$E_g$(Ca5Sb2(NH)2) = 1.88 eV.

CaLa2S4 is known to have a gap of 2.7 eV.